The conduction band of Y0.667Cu3Ti4O12 lies 1.8 eV above its valence band.

CuFeS2 has a band gap of 0.53 eV.

Ti0.99Cu0.01O2 possesses a band gap of 3.08 eV.

CuGaS1.5Se0.5 is characterized by a band gap of about 2.29 eV.

CuSeO3 is known to have a band gap of about 3.9 eV.

CeMg2Cu9 is a metallic conductor, and has no band gap.